Reported measurements

| formula | unit cell, lab-measured |
|---|---|
| Ti0.81Nb0.19Se2 (P-3m1, 100 K) | a = 3.522 Å, c = 6.044 Å |
| La3Zn4Pt4 (Immm) | c = 14.399 Å |
| NbReSi (P-62m, hexagonal ZrNiAl-type, 300 K) | a = 6.719 Å, c = 3.485 Å |
| AgNO2 (Imm2) | a = 3.528 Å, b = 6.172 Å, c = 5.181 Å, 14.10 Å³ per atom |
| Th (Fm-3m) | a = 5.084 Å, 32.86 Å³ per atom |
| ZrPd (Cm, 295 K) | a = 6.661 Å, b = 8.75 Å |
| H3CN2O (C2/c, 295 K) | 7.56 Å³ per atom |
| CaCuGe2O6 (P21/c, 328 K) | 11.77 Å³ per atom |
| Nb3Ge (Pm-3n, film) | a = 5.14 Å |
| BaV2P4O14 (C2/c) | 12.52 Å³ per atom |
| GdTl3 (Pm-3m) | a = 4.69 Å, 25.79 Å³ per atom |
| Nb4GaS8 (F-43m, 50 K) | a = 9.987 Å, 19.15 Å³ per atom |
| ErNiSb (F-43m) | a = 6.271 Å, 20.55 Å³ per atom |
| C6H6O5N2 (P-1, 293 K) | 10.20 Å³ per atom |
| GeTe (Fm-3m) | a = 6.012 Å, 27.16 Å³ per atom |
| KAg5S3 (P-62c, 296 K) | a = 13.221 Å, c = 7.948 Å, 22.28 Å³ per atom |